When Co3B7BrO13 (Pca21) is measured, the unit cell is a = 8.561 Å, b = 8.566 Å, c = 12.12 Å, 9.26 Å³ per atom.